Table 2. Band gap of some solids
Material	E_g (eV)
Zr2SC	0
AsI3(S8)3	2.31
palladium disulfide (PdS2)	0.7
SnS1.25Se0.75	1.71
nickel subsulphide	0
ZrSSe	1.46
Rb2TiCu2S4	2.19
Tl3Bi3(PS4)4	1.88
RbCuZrS3	1.44
Ca2GeGa2S6O	3.15